Gap
- AgMnO2: 1.43 eV
- Mn15Si26: 0.7 eV
- Mn2Ga2S5: 1.58 eV
- Zn0.12Mn0.88Ga2Se4: 2.65 eV